Laboratory data

Experiments find that La3Ni2B2N2.9 (I4/mmm, McMillan) has an electron–phonon coupling constant of 0.89.

Experiments find that LaPtSi3 (I4mm, polycrystal, McMillan) has an electron–phonon coupling constant of 0.47.

Experiments find that Re0.55Mo0.45 (P42/mnm, McMillan) has an electron–phonon coupling constant of 0.64.

Experiment gives Ti0.3217Hf0.3217Ta0.3217Nb0.035 (Im-3m, McMillan) an electron–phonon coupling constant of 0.78.